Table 7. Band gap of some solids
Material	E_g (eV)
MgEr2S4	2.38
MgDy2S4	2.38
Li2MnSn3S8	1.28
palladium sulfide (PdS)	1.6
K2ZnS2	3.9
Tl4SiS4	2.2